EuCu5 is metallic, so its forbidden gap is 0 eV.

CuCo2O4 is characterized by a forbidden gap of 1.38 eV.

How wide is the forbidden gap in Cu2EuGeS4? It's approximately 2.32 eV.

How wide is the forbidden gap in Cu6Si6O18? It's 3.52 eV.

For Eu2CuO4, the forbidden gap is 1.7 eV.

CuIn3Se5 possesses a forbidden gap of 1.21 eV.